The band gap in AgHgPS4 amounts to approximately 2.63 eV.

Cs2InP2S7 possesses a band gap of around 3.24 eV.

Another example is CuHgSCl, with a band gap of 1.52 eV.

CuInS1.2Se0.8 is a semiconductor. Its band gap is approximately 1.16 eV.